How wide is the band gap in barium monoxide? It's around 4.0 eV. How wide is the band gap in barium monoselenide (BaSe)? It's approximately 3.7 eV. BaYSi4N7's band gap is approximately 4.9 eV. Going from Li2BaSnS4 to barium fluoride, the band gap rises from 3.07 eV to 10.59 eV. B2Ru3Th is a metal, with no band gap.